Gap
- SrIr4In2Ge4: 0.25 eV
- Ir2Si2Th: 0 eV
- Ir3La7: 0 eV
- IrSi3As3: 1.2 eV
- IrOsY: 0 eV
- iridium diphosphide: 1.1 eV